Table 1. Band-gap energy of some solids
Material	Eg (eV)
Rb2Ba(MoO4)2	4.4
Ba3Lu4O9	5.64
BaZr0.8Sn0.2O3	4.5
BaF2	10.59
Ba3Sc2Cu2S2O5	3.27
Ba2V2O7	3.09